SiPt2 (I4/mmm, 298.15 K) | lab-measured | formation enthalpy -190 kJ/mol
GdPt (Pnma, powder) | lab-measured | formation enthalpy -218.6 kJ/mol